Bandgap
- LaTiO₃: 0.2 eV
- La₂O₃: 6.0 eV
- La₄Bi₃: 0 eV
- La₅Rh₄: 0 eV
- La₂Au₃Sn₆: 0 eV
- Li₄WO₅: 4.0 eV